K2Pb3C3O9F2 is a wide-gap material whose band gap is 4.32 eV.

For CsPbPSe4, the band gap is 2.08 eV.

CsPb2Cl5 is a wide-gap material with a band gap of 4.27 eV.

Another example is PbTe0.6Se0.35S0.05, with a band gap of approximately 0.31 eV.

For Tl4PbI6, E_g = 2.35 eV.

What is the band gap of PbTl2? It has none, as it is a metal.